Table 9. Forbidden gap of some solids
Material	Eg (eV)
Sr₂FeGe₂S₆O	2.24
AgBi(PS₃)₂	1.7
Cs₂ZnGe₃S₈	3.32
titanium trisulphide	1.07
KEuSiS₄	1.72
vanadium tetrasulfide (VS₄)	1.0